The conduction band of PbTe0.55Se0.35S0.1 lies 0.32 eV above its valence band.

The accepted value for the band gap of AgIn5S8 is 1.8 eV.

The band gap in Cu2SrGeS4 amounts to around 2.8 eV.

The band gap in HfS1.6Se0.4 amounts to approximately 1.73 eV.

How wide is the band gap in KYbSiS4? It's about 2.34 eV.

Germanium(IV) sulfide has a band gap of about 3.4 eV.

With a band gap of approximately 0.33 eV, PbS0.5Se0.5 is a narrow-gap material.

Ba8Sn4S15 is a semiconductor whose band gap is approximately 2.31 eV.

Gadolinium fluorosulfide is characterized by a band gap of 2.53 eV.

The accepted value for the band gap of RuS1.92 is approximately 1.29 eV.